The forbidden gap in Cu₃GdS₃ amounts to approximately 1.62 eV.

RuS1.95 is known to have a forbidden gap of about 1.36 eV.

Pb2.8SBr1.8I1.9 is a semiconductor with a forbidden gap of 2.29 eV.

NiSbS has no forbidden gap: it is a metal.

Ba₂ThCu₂S₅ is a semiconductor. Its forbidden gap is around 1.86 eV.

What is the forbidden gap of IrS₂? It is 0.9 eV.